Energy gap
- disilver carbonate (Ag2CO3): 2.5 eV
- Sc3CoC4: 0 eV
- CH4N2O: 6.18 eV
- BC2N: 2.0 eV
- C14H8S2: 3.25 eV
- Rb2HC3N3O3: 4.96 eV
- H4Pb3C4Br4O4: 3.71 eV
- NaH4C3N3O4: 5.06 eV
- Ta2AlC: 0 eV
- lanthanum carbide: 0 eV